Manganese thiophosphate (MnPS3) exhibits a gap of 3.0 eV. With a gap of 1.9 eV, BaMnSnS4 is a semiconductor. It takes approximately 3.8 eV to lift an electron across the gap of Mn0.47Zn0.53SiN2. The conduction band of holmium manganite (HoMnO3) lies 1.35 eV above its valence band. Consider Sr2MnGe2O7, which has a gap of approximately 3.5 eV. Hg0.85Mn0.15Se is a narrow-gap material whose gap is 0.41 eV. Manganese aluminum germanide is metallic, so its gap is 0 eV. Another example is lanthanum manganese oxide (LaMnO3), with a gap of around 1.1 eV. Bismuth manganese trioxide is a semiconductor. Its gap is around 0.9 eV. Dimanganese phosphide is a metal (Eg = 0 eV).